YbAlB₄ has no band gap: it is a metal. For La₂CaB₁₀O₁₉, the band gap is 8.3 eV. For CaB₆, E_g = 1.0 eV. What is the band gap of Zn₂BHO₄? It is about 5.33 eV.